SnPbO₃
Band gap: 2.8 eV

TlPb₂Br₃I₂
Band gap: 2.53 eV